Table 5. Band gap of some solids
Material	Eg (eV)
In1.6Ga0.4HgSe4	1.69
FePSe₃	1.3
PbTe0.65Se0.35	0.3
GaSe0.7Te0.3	1.79